Bandgap
- As0.41P0.59: 0.19 eV
- BAs: 1.82 eV
- In0.99Ga0.01As: 0.41 eV
- As: 0.3 eV
- RhAs2: 1.15 eV
- RbAuCl4: 2.37 eV